For Sr0.5Rb0.5BiO3, the bandgap is zero. How wide is the bandgap in Hg4BiSe2Cl5? It's 2.53 eV.